| Crystal | Bandgap (eV) |
|---|---|
| Bi4Br3IO4 | 2.02 |
| Cs2TeI6 | 1.5 |
| Hg3Te2I2 | 1.93 |
| AuTeI | 0.9 |
| Hg3AsSe4I | 2.13 |
| CsSnI2Br | 1.4 |